TlTaS₃ is characterized by a gap of 0.78 eV. How wide is the gap in TlGaS₂? It's 2.45 eV. It takes 0.42 eV to lift an electron across the gap of TlFeTe₂. What is the gap of Tl₄SiSe₄? It is approximately 1.7 eV. The accepted value for the gap of Tl₂SiS₃ is about 2.6 eV. The valence and conduction bands of Tl₄PbSe₃ are separated by 0.34 eV.